Pb3MgNb2O9 is known to have a bandgap of 3.41 eV.

For Nb3Al2N, the bandgap is zero.

The bandgap of LiBi4Nb3O14 is approximately 3.0 eV.

NbSe2 has a bandgap of 0 eV. It is a metal.